CaI2 exhibits a gap of 6.0 eV.

What is the gap of CaAuIn2? It has none, as it is a metal.

Eg(CaCd2P2) = 1.58 eV.

With a gap of 3.5 eV, CaTiO3 is a wide-gap material.

CaCl2 is known to have a gap of 10.5 eV.

CaHg5 has no gap: it is a metal.